With a band gap of 1.8 eV, InSb₂S₄Cl is a semiconductor.

The accepted value for the band gap of Tb₄GaSbS₉ is 2.44 eV.

TlSbP₂S₆ has a 2.34 eV band gap.

How wide is the band gap in Cs₃Sb? It's 1.6 eV.